The bandgap of KTiAsO₅ is 3.29 eV. Dipotassium tetrabromopalladate has a bandgap of 1.82 eV. The bandgap in K₁₀Zn₄Ge₄S₁₇ amounts to approximately 3.34 eV. Na₂KSb is a semiconductor with a bandgap of 1.0 eV. K₂Cd(SeO₃)₂ is known to have a bandgap of 4.77 eV. For K₂FeGe₃Se₈, the bandgap is 1.95 eV. What is the bandgap of potassium iodide (KI)? It is 6.2 eV. The accepted value for the bandgap of Na0.35K0.65AsSe2 is approximately 2.01 eV. It takes about 0.54 eV to lift an electron across the bandgap of KSnSb. What is the bandgap of KH₃(SeO₃)₂? It is around 4.88 eV.